Eg(Cs2FeAgCl6) = 1.55 eV. Cs3Bi1.6Sb0.4Br9 exhibits a band gap of around 2.52 eV. CsCdGdSe3 is a semiconductor whose band gap is 2.6 eV. Another example is Cs3Sb1.86Bi0.14Cl9, with a band gap of 2.88 eV. CsTi0.5W1.5O6 is a wide-gap material. Its band gap is around 3.5 eV. CsTl0.9Cl3 (Eg = 2.5 eV) is a semiconductor.